yttrium oxyfluoride
Band gap: 7.2 eV

YAl2Si2
Band gap: 0 eV